Laboratory data

By experiment, one obtains for NaF (Fm-3m, 4.2 K) a bulk modulus of 51.4 GPa.

By experiment, one obtains for Ag2CrO4 (Pnma, powder, 295 K) a bulk modulus of 52 GPa.

By experiment, one obtains for CH4N2S (Pnma, 293 K) a bulk modulus of 7.56 GPa.

Measurements on Ca2FeReO6 (P21/c, powder, 295 K) yield a bulk modulus of 189 GPa.

Measurements on AlN (P63mc, powder, wurtzite) yield a bulk modulus of 208 GPa.

Measurements on Cs3Bi2Br9 (P-3m1, powder) yield a bulk modulus of 12 GPa.

Measurements on NaBSi3O8 (P-1, powder, triclinic feldspar, B ordered in T1o) yield a bulk modulus of 68.7 GPa.

Measurements on SmS (Fm-3m) yield a bulk modulus of 42 GPa.

Measurements on OsB (P-6m2, powder) yield a bulk modulus of 431 GPa.

By experiment, one obtains for CrOCl (Pmmn, orthorhombic FeOCl-type layered ambient phase) a bulk modulus of 29 GPa.

By experiment, one obtains for TiZr (P63/mmc, 298 K) a bulk modulus of 93.4 GPa.

By experiment, one obtains for La2Sn2O7 (Fd-3m, polycrystal) a bulk modulus of 190 GPa.

By experiment, one obtains for SrYbSi4N7 (P63mc, powder, hexagonal nitridosilicate) a bulk modulus of 176 GPa.

By experiment, one obtains for TbVO4 (I41/amd, powder, zircon, 300 K) a bulk modulus of 122 GPa.

Measurements on SrZrO3 (Pnma, powder) yield a bulk modulus of 157 GPa.

By experiment, one obtains for ZnS (P63mc) a bulk modulus of 76.4 GPa.

By experiment, one obtains for Li (Im-3m, 298 K) a bulk modulus of 11.9 GPa.

By experiment, one obtains for AlHO2 (Pmn21) a bulk modulus of 162.9 GPa.

Measurements on ThO2 (Fm-3m) yield a bulk modulus of 198 GPa.

By experiment, one obtains for SiC (F-43m, zinc blende (3C, beta)) a bulk modulus of 225 GPa.

By experiment, one obtains for Eu2O3 (Ia-3, powder, cubic C-type) a bulk modulus of 142 GPa.

Measurements on Al2SiO5 (Pnnm) yield a bulk modulus of 151 GPa.

Measurements on Ti1.015Mo3.93C0.055 (Im-3m, 295 K) yield a bulk modulus of 230 GPa.

By experiment, one obtains for FeCoNi (Fm-3m) a bulk modulus of 177 GPa.

Measurements on NaMgF3 (Cmcm, powder) yield a bulk modulus of 54 GPa.

By experiment, one obtains for Zr2CS (P63/mmc, powder, 295 K) a bulk modulus of 186 GPa.

Measurements on Zn0.96Cu0.03Pb0.01CO3 (R-3c, powder, calcite structure, 300 K) yield a bulk modulus of 124 GPa.

Measurements on LaTe (Fm-3m) yield a bulk modulus of 55 GPa.

By experiment, one obtains for AlRu (Pm-3m, polycrystal) a bulk modulus of 208 GPa.

By experiment, one obtains for NbCr2 (Fd-3m) a bulk modulus of 229.4 GPa.

By experiment, one obtains for Fe2O3 (R-3c, corundum type (alpha)) a bulk modulus of 207 GPa.

By experiment, one obtains for CdGa2Se4 (I-4, defect chalcopyrite) a bulk modulus of 42 GPa.